Lithium metagermanate (Li2GeO3) is an insulator whose forbidden gap is 6.0 eV.

HfGe is a metal (E_g = 0 eV).

Ta5Ge3 has a forbidden gap of 0 eV. It is a metal.

GeS0.15Se0.85 has a forbidden gap of 1.21 eV.